Table 1. Bandgap of some solids
Material	E_g (eV)
K2TeI6	1.38
ZnCd4Te5	1.64
Bi2Te1.584S1.416	0.2
Sn1.03Te	0.21
Ni3TeO6	2.6
Bi3Te	0